In3Ir has no band gap: it is a metal.

Mg10Ir19B16 has no band gap: it is a metal.

Sr3Ir4Sn13 is a metal, with no band gap.

What is the band gap of Bi2Ir? It has none, as it is a metal.